{"formula": "GdP2H10O13 (P21/c, 100 K)", "source": "lab-measured", "unit cell": "10.15 Å³ per atom"}
{"formula": "Rb2Ge4O9 (P-3c1)", "source": "lab-measured", "unit cell": "a = 12.08 Å, c = 9.86 Å, 13.85 Å³ per atom"}